Experimental results

compound, source, formation enthalpy [kJ/mol]
"FeHO2 (Pnma, powder, 298.15 K)", experimental, -560
"Rb4CdBr6 (R-3c, by solution calorimetry)", experimental, -1920
"Pd4S (P-421c, 298 K)", experimental, -68
"CuTe (Pmmn, powder, 298 K)", experimental, -23.6
"CaAl4O7 (C2/c, 298 K)", experimental, -4007
"InN (P63mc, 298 K)", experimental, -17
MgB2 (P6/mmm), experimental, -55.66
"Si3N4 (P63, powder, 298.15 K)", experimental, -828
"FeHO2 (Pnma, powder, 298.15 K)", experimental, -560.8
"Fe4N (Pm-3m, powder, 298 K)", experimental, -10.89
"Au2O3 (Fdd2, powder)", experimental, -13
"NaCl (Fm-3m, 298 K)", experimental, -411